Forbidden gap
- Ag2PbGeS4: 1.68 eV
- Sr0.25Pb1.75GeSe4: 1.45 eV
- PbSe: 0.27 eV
- KPb2Br5: 4.12 eV